Experimental results

By experiment, one obtains for Cu0.6Ag0.4InTe2 (I-42d, 295 K) a longitudinal speed of sound of 3.4 km/s.
Measurements on Fe (Im-3m, polycrystal, 300 K) yield a longitudinal speed of sound of 6 km/s.
Measurements on BaSO4 (Pnma, 295 K) yield a longitudinal speed of sound of 4.4 km/s.
Measurements on V (Im-3m) yield a longitudinal speed of sound of 6 km/s.